Li₄WO₅ is a wide-gap material with a band gap of approximately 4.0 eV.

The accepted value for the band gap of BiFeWO₆ is about 2.35 eV.

The accepted value for the band gap of NaBiMoWO₈ is 3.24 eV.

CuWO₄ is characterized by a band gap of 2.3 eV.